Forbidden gap
- Mn3As2H26S8N10: 2.46 eV
- MnTe: 1.3 eV
- YMn2O5: 1.21 eV
- PrMnO3: 1.0 eV
- MnSe: 2.5 eV
- NiMnSb: 0 eV
- Zn0.51Mn0.49Ga2Se4: 2.38 eV
- NaMnPO4: 5.18 eV
- Mn2O3: 0.45 eV
- IrMn3: 0 eV